LaMnPO possesses a band gap of 1.0 eV.

Li2SrMn2N2 is a metal ($E_g$ = 0 eV).